The band gap is 2.5 eV for MnCr2O4, 0 eV for MnAs, 1.48 eV for MnCu2GeSe4 and 1.7 eV for ZnMn2O4.